{"formula": "Fe3N (P6322, powder): Ferromagnetic Curie temperature of ε-Fe3N1.365, which has 0.365 extra interstitial N per Fe3N; it falls as N is added (about 575 K for stoichiometric Fe3N)", "source": "measured", "value [K]": 222}